Experiment gives H5C5NO (P41212, 295 K) a unit cell of a = 5.663 Å, c = 13.645 Å, 9.12 Å³ per atom.
Experiments find that C6H11O6N3 (P-1, 173 K) has a unit cell of 9.32 Å³ per atom.
Experiment gives In0.99Cd0.01 (I4/mmm) a unit cell of c = 4.927 Å.
Experiments find that GdB4 (P4/mbm, powder, 295 K) has a unit cell of a = 7.144 Å, c = 4.047 Å.
Experiment gives PbO (P4/nmm) a unit cell of a = 3.96 Å, c = 5.01 Å, 19.64 Å³ per atom.
Experiments find that La1.67Ba0.33NiO4 (I4/mmm, powder, tetragonal K2NiF4-type, 300 K) has a unit cell of a = 3.848 Å, c = 12.83 Å.
Experiment gives Ba13Dy8Zn4Pt4O37 (I4/m) a unit cell of a = 18.659 Å, c = 5.734 Å, 15.12 Å³ per atom.
Experiments find that HfSe3 (P21/m, powder, 295 K) has a unit cell of c = 9.412 Å.
Experiments find that Pr2O3 (P-3m1, powder) has a unit cell of a = 3.85 Å, c = 6 Å.
Experiment gives YMn0.24Ge2 (Cmcm) a unit cell of a = 4.106 Å, b = 15.863 Å.
Experiments find that H5C5NO (P212121) has a unit cell of a = 5.603 Å, b = 5.806 Å, c = 13.585 Å, 9.21 Å³ per atom.
Experiments find that La0.85Sr0.15CoO3 (R-3c, rhombohedral perovskite, 300 K) has a unit cell of a = 5.398 Å.
Experiment gives Cs2AgAuCl6 (I4/mmm) a unit cell of a = 7.38 Å, c = 11.01 Å, 29.98 Å³ per atom.
Experiments find that Dy4CdNi (F-43m, powder) has a unit cell of a = 13.432 Å.
Experiment gives C3H4O4N4Cl2 (Cc, 150 K) a unit cell of 12.22 Å³ per atom.
Experiment gives SrSnH6O6 (P21/c, 293 K) a unit cell of 9.64 Å³ per atom.
Experiments find that H3C2N2O2 (R-3, 293 K) has a unit cell of a = 23.093 Å, c = 6.603 Å, 9.41 Å³ per atom.
Experiment gives Cs3Ti2Cl9 (P63/mmc) a unit cell of a = 7.323 Å, c = 17.998 Å, 29.85 Å³ per atom.
Experiment gives NdAlO3 (R-3c, powder) a unit cell of a = 5.322 Å, c = 12.929 Å.
Experiments find that TlBiP2S6 (P21, powder, 293 K) has a unit cell of c = 9.844 Å.
Experiments find that C4H7N3O2 (P21/c, 3-layer polytype, 293 K) has a unit cell of a = 6.003 Å, b = 8.301 Å, c = 11.432 Å.
Experiment gives H5AuC3NCl (P21, 173 K) a unit cell of 12.91 Å³ per atom.
Experiment gives La4Ti3O12 (R-3, powder) a unit cell of a = 5.561 Å, c = 26.24 Å.
Experiment gives ZrTi(PbO3)2 (P4mm, 295 K) a unit cell of a = 4.036 Å, c = 4.147 Å.